Going from potassium dithioferrate to potassium vanadium trioxide, the band gap rises from 0.35 eV to 3.1 eV. KC3 has no band gap: it is a metal. K2Cu2ThS4 is a semiconductor with a band gap of approximately 2.17 eV. KCu3S2 is known to have a band gap of 1.46 eV. K2Au4CdS4 is a semiconductor with a band gap of 2.79 eV. How wide is the band gap in KBiSe2 (alloy)? It's approximately 0.84 eV. K0.8Fe1.6Se2 possesses a band gap of around 0.5 eV. K2Ag2SnS4 is a semiconductor whose band gap is approximately 2.66 eV. K7TaAs4 is a semiconductor with a band gap of 1.8 eV.